Measured properties

Fe4N (Pm-3m) | measured | Curie temperature 767 K
LaMn7O12 (C2/m, roughly, by magnetic susceptibility, on a polycrystal) | measured | Curie temperature 79.5 K
MnSnAu (F-43m) | measured | Curie temperature 570 K
Co3B (Pnma, on a bulk sample) | measured | Curie temperature 750 K
Sr4Ru3O10 (Cmce, by magnetisation measurements) | measured | Curie temperature 105 K
Ba2FeReO6 (Fm-3m, by neutron diffraction, on a polycrystal) | measured | Curie temperature 305 K
CoS2 (Pa-3, on a single crystal) | measured | Curie temperature 122 K
ScFe2 (P63/mmc, by magnetometry) | measured | Curie temperature 545 K